Values from experiment

MnAl2O4 (Fd-3m, 298 K) by measurement -> formation enthalpy -2100 kJ/mol
CaSi (Cmcm, give or take 0.023, at 298 K, from vapour pressures by Knudsen effusion) by measurement -> formation enthalpy -99 kJ/mol
ThPd3 (P63/mmc) by measurement -> formation enthalpy -344 kJ/mol
Li2H2SeO5 (P21, 298.15 K) by measurement -> formation enthalpy -1420 kJ/mol
ZrN (Fm-3m, 298 K) by measurement -> formation enthalpy -372 kJ/mol
TiCl2 (P-3m1) by measurement -> formation enthalpy -516 kJ/mol
EuF2 (Fm-3m, 298 K) by measurement -> formation enthalpy -1190 kJ/mol
TaS2 (P63/mmc, powder) by measurement -> formation enthalpy -354 kJ/mol
TiAl2Zn (Pm-3m, 300 K) by measurement -> formation enthalpy -140 kJ/mol
NdPt2 (Fd-3m, powder) by measurement -> formation enthalpy -294 kJ/mol
Li2Se (Fm-3m) by measurement -> formation enthalpy -426 kJ/mol
Zn3P2 (P42/nmc, give or take 0.022, from black phosphorus, at 298 K, from electromotive forces of galvanic cells) by measurement -> formation enthalpy -173 kJ/mol
YClO (P4/nmm, powder, 298 K) by measurement -> formation enthalpy -1000 kJ/mol
K2S3 (Cmc21, at 298 K, from a table of recommended values) by measurement -> formation enthalpy -467 kJ/mol
Fe3Al (Fm-3m) by measurement -> formation enthalpy -78 kJ/mol
USiO4 (I41/amd, powder, 298 K) by measurement -> formation enthalpy -1970 kJ/mol
Sm2SO2 (P-3m1, powder) by measurement -> formation enthalpy -1750 kJ/mol
Co2FeSi (Fm-3m, powder, 298 K) by measurement -> formation enthalpy -154 kJ/mol
ZrMn2 (P63/mmc) by measurement -> formation enthalpy -67 kJ/mol
MoB (I41/amd, at 298 K) by measurement -> formation enthalpy -104 kJ/mol
MgCO3 (R-3c, 298.15 K) by measurement -> formation enthalpy -1110 kJ/mol
YC2 (I4/mmm) by measurement -> formation enthalpy -91 kJ/mol
LiFePO4 (Pnma) by measurement -> formation enthalpy -1620 kJ/mol
UBe13 (Fm-3c, at 298 K, by solution calorimetry) by measurement -> formation enthalpy -165 kJ/mol